Nb5Se4 is a metallic conductor, and has no bandgap. E_g(SrZnSnSe4) = 2.14 eV.